NbSiAs is a metal (E_g = 0 eV).

GdPt3Si is a metal, with no energy gap.

The valence and conduction bands of Cu1.96Zn0.99Ge0.28Si0.74Se4 are separated by 1.86 eV.

The valence and conduction bands of Si0.068Ge0.916Sn0.016 are separated by around 0.71 eV.

Cu2MgSiS4 is a wide-gap material whose energy gap is approximately 3.2 eV.

CoNb4Si is a metal, with no energy gap.